The valence and conduction bands of NiS₂ are separated by 0.27 eV. Ni₃ZnN is a metal, with no band gap. NbNi₂Sn is a metallic conductor, and has no band gap. HoNi0.92Sb has a band gap of approximately 0.15 eV.